Values from experiment

When Ba0.97La0.03SnO3 (Pm-3m) is measured, the unit cell is a = 4.118 Å.